$E_g$(Cs3Sb1.86Bi0.14Cl9) = 2.88 eV.

The band gap in BiI amounts to around 0.14 eV.

Bi5O7I has a 2.59 eV band gap.

Bi4MoWO12 is a semiconductor whose band gap is approximately 2.59 eV.